Table 6. Gap of some solids
Material	Eg (eV)
Sr2Sb2O7	4.0
CuTa2O6	2.4
YTaN2O	2.1
Ba3Lu4O9	5.64